Energy gap
- Bi12GeO20: 3.25 eV
- GdPdBi: 0.08 eV
- Dy2O2Bi: 0 eV
- BiOBr0.375I0.625: 1.76 eV
- Bi6Fe2Ti3O18: 2.5 eV
- BaBiTe3: 0.26 eV